Laboratory data

FeTe2 (Pnnm, at room temperature, by Mössbauer spectroscopy, on a polycrystal, for Fe) by measurement -> quadrupole splitting 0.52 mm/s
Li5Sn2 (R-3m, at room temperature, by Mössbauer spectroscopy, for Sn) by measurement -> quadrupole splitting 0.69 mm/s